| Material | Eg (eV) |
|---|---|
| CsPbCO3F | 4.15 |
| Ba2SnSe3F2 | 2.49 |
| C16H22Br6F2N2Sn | 2.58 |
| SrRbFe4As4 | 0 |